Rb2Te and RbF have gaps of 3.3 and 10.3 eV, respectively.

RbSb is a semiconductor whose gap is 0.88 eV.

Rb2TeBr6 is characterized by a gap of 2.19 eV.